The accepted value for the energy gap of lithium cesium molybdate (CsLiMoO4) is approximately 4.2 eV.

The conduction band of Li2CdSnS4 lies around 3.26 eV above its valence band.

The energy gap of lithium iron(III) pyrophosphate (LiFeP2O7) is approximately 2.58 eV.

With an energy gap of 8.0 eV, lithium orthophosphate (Li3PO4) is an insulator.

For LiC12, the energy gap is zero.

With an energy gap of 9.8 eV, lithium barium fluoride is an insulator.

LiCdP and lithium zinc phosphide have energy gaps of 1.3 and 2.04 eV, respectively.

The conduction band of Li0.031Ni0.969O lies around 3.84 eV above its valence band.

Lithium metagermanate is an insulator. Its energy gap is about 6.0 eV.